The valence and conduction bands of NaTaO3 are separated by 4.0 eV.

E_g(NaYbO2) = 4.5 eV.

Na3In2P3 is a semiconductor with a band gap of about 1.27 eV.

With a band gap of approximately 1.93 eV, Na2MnGe2Se6 is a semiconductor.